Experimental results

[lab-measured] Fe (Im-3m): Debye temperature = 470 K
[lab-measured] YCoGa5 (P4/mmm, HoCoGa5-type tetragonal, calorimetric): Debye temperature = 407 K